Some typical values of the energy gap are 1.8 eV for InTlSnS4, 2.71 eV for InI3 (P21/c), 0.65 eV for tetraindium triselenide, 1.35 eV for indium monophosphide (InP), 1.02 eV for copper indium diselenide (CuInSe2) and 0.5 eV for Ga0.75In0.25Sb.